Ba3S(GeOS3) has a bandgap of 3.63 eV. LaGaS2O is known to have a bandgap of approximately 3.0 eV. The valence and conduction bands of GeS2 are separated by 3.4 eV. $E_g$(KSb5S8) = 1.82 eV.